Band gap
- niobium monoxide: 0 eV
- Nb4N3: 0 eV
- CsNdNb2O7: 3.64 eV
- triniobium octachloride (Nb3Cl8): 1.12 eV